Measured properties

## La3SbO3 (C2/m, 293 K)
Experimental results
unit cell: 22.02 Å³ per atom

## DyMn12 (I4/mmm)
Experimental results
unit cell: a = 8.67 Å, c = 4.76 Å, 13.76 Å³ per atom

## RbCrI3 (C2)
Experimental results
unit cell: 37.65 Å³ per atom

## Ni1.7Mg0.3GeO4 (Fd-3m)
Experimental results
unit cell: a = 8.221 Å

## Ti5.024Si2.528Al0.448 (P63/mcm)
Experimental results
unit cell: a = 7.5 Å, c = 5.175 Å

## SiNi2 (Pnma)
Experimental results
unit cell: a = 4.99 Å, b = 3.72 Å, c = 7.03 Å, 10.87 Å³ per atom

## Zn(CN)2 (Pn-3m, powder, cubic, CN disordered, 305 K)
Experimental results
unit cell: a = 5.892 Å

## In2.79Pd1.945Cu0.265 (P-3m1)
Experimental results
unit cell: a = 4.525 Å, c = 5.499 Å

## H5CSO5F3 (P21/c)
Experimental results
unit cell: 11.50 Å³ per atom

## GdCo3B2 (P6/mmm, polycrystal)
Experimental results
unit cell: a = 5.066 Å, c = 3.022 Å

## C5H2ClN2S2 (P21/c, 293 K)
Experimental results
unit cell: 14.43 Å³ per atom

## Fe2SiO4 (Fd-3m, powder)
Experimental results
unit cell: a = 8.234 Å